Some typical values of the band-gap energy are 3.35 eV for Cd₂Ta₂O₇, 1.51 eV for CdIn₂Se₄ (α), 2.58 eV for CdGaInS₄, 1.29 eV for SrCd₂P₂, 1.39 eV for CdTl₂SnSe₄, 8.0 eV for CdF₂, 1.0 eV for CdAs₂, 2.1 eV for MnCdTe₂, 2.28 eV for CdIn₂S₄ and 0 eV for Cd.